Some typical values of the band gap are 0.92 eV for zinc diarsenide (ZnAs2), 1.51 eV for Cd0.9766Zn0.0234Te, 3.18 eV for Ba2ZnS3 and 2.2 eV for zinc germanium phosphide.